Energy gap
- Yb: 0 eV
- YbCuGe: 0 eV
- CeYbS3: 1.3 eV
- NaYbO2: 4.5 eV
- YbSe: 1.35 eV
- Yb2O3: 4.9 eV